Dy4O4Se3
Band gap: 1.32 eV

Dy4GaSbS9
Band gap: 2.58 eV

DyOCl
Band gap: 5.72 eV

EuErCuS3
Band gap: 1.93 eV

ErMo6Se8
Band gap: 0 eV

ErNi2B2C
Band gap: 0 eV

CsZnErSe3
Band gap: 2.63 eV

ErNi0.96Sb
Band gap: 0.1 eV

Er(FeGe)2
Band gap: 0 eV

Er3GaS6
Band gap: 3.08 eV